The band gap of BiSnSbO₆ is about 2.83 eV.

Going from Al0.2Ga0.8Sb to KHgSbSe₃, the band gap rises from 0.94 eV to 1.85 eV.

For Sn2SbS1.5Se0.5I3, the band gap is 1.55 eV.